Y3GaO6 ($E_g$ = 5.49 eV) is an insulator.

The bandgap is 3.83 eV in Sr2GaSbO6, against 3.1 eV in Li0.1Zn0.9Ge1.1Ga0.9N3.

Consider Ni0.5Zn0.5Fe2O4, which has a bandgap of 2.02 eV.

It takes approximately 0.55 eV to lift an electron across the bandgap of PbFe2Te4.

For AgFeSe2, $E_g$ = 0.23 eV.